Mn0.47Zn0.53SiN2 exhibits a band gap of around 3.8 eV.

Mg₃N₂ (E_g = 2.8 eV) is a semiconductor.

Li₃SrMnN₃ is a semiconductor. Its band gap is 1.11 eV.

Another example is C₃H₇NO₂S, with a band gap of approximately 4.68 eV.

The conduction band of MnC₂(SN)₂ lies about 4.2 eV above its valence band.

With a band gap of 6.42 eV, CH₆BF₄N₃ is an insulator.